compound	unit cell (measured)
C13H5N2S2 (P-1, 298 K)	12.2 Å³ per atom
C6H5O3N (P21, 200 K)	9.6 Å³ per atom
Mn2GaNi (F-43m)	a = 5.91 Å
CeZnIn (P63/mmc)	c = 7.63 Å
Re0.6Os0.4 (P63/mmc)	a = 2.75 Å, c = 4.39 Å
ZrOs2 (P63/mmc, polycrystal)	a = 5.21 Å, c = 8.53 Å
AgCoO2.058 (P63/mmc, 293 K)	a = 2.87 Å, c = 12.22 Å
Si (P43212, nanostructure)	a = 5.67 Å, c = 6.79 Å
SrNiSi3 (I4mm, powder)	c = 9.79 Å
NbCoO4 (C2/m)	a = 12.13 Å, b = 3.75 Å, c = 6.51 Å
ZrCo2 (Fd-3m, polycrystal)	a = 6.96 Å
Mg0.9234Cd0.0766O (Fm-3m)	a = 4.28 Å
AgHgSI (Pmma)	a = 10.16 Å, b = 4.65 Å, c = 9.85 Å, 29.1 Å³ per atom
NaC (I41/acd)	a = 6.55 Å, c = 12.77 Å, 17.1 Å³ per atom
Sr2YReO6 (P21/c, powder)	b = 5.82 Å
BaPSe3 (P21/c)	28.7 Å³ per atom